For LaBiFe₂O₆, $E_g$ = 2.17 eV. Rb₃Bi₂Br₉ possesses a band gap of 2.62 eV. For YPdBi, the band gap is 0.1 eV. The band gap in KPbBiSe₃ amounts to 0.58 eV.